formula	Eu2+ absorption energy (measured) [eV]
CaO (Fm-3m)	1.89